Zirconium silicon sulfide is a metal ($E_g$ = 0 eV).

The band gap of Re₂Zr is 0 eV, as it is metallic.

Pd₂ZrIn has no band gap: it is a metal.

Ba₃Zr₂S₇ exhibits a band gap of about 1.28 eV.

Consider zirconium triselenide, which has a band gap of approximately 1.1 eV.

OsSiZr is a metal, with no band gap.

With a band gap of 1.68 eV, zirconium disulfide (ZrS₂) is a semiconductor.

Ba2Hf0.96Zr1.04S6 is a semiconductor whose band gap is about 1.92 eV.

With a band gap of around 1.88 eV, Ba4Hf1.056Zr2.944S12 is a semiconductor.

Ti0.95Zr0.05O2 has a 2.81 eV band gap.